Table 9. Bandgap of some solids
Material	Eg (eV)
gadolinium titanate	3.5
gadolinium ferrite (GdFeO3)	2.21
gadolinium fluorosulfide (GdSF)	2.53
Ag6Ge10P12	0.76